The bandgap in K2Sn2S8 amounts to approximately 2.16 eV.

KFe2As2 has a bandgap of 0 eV. It is a metal.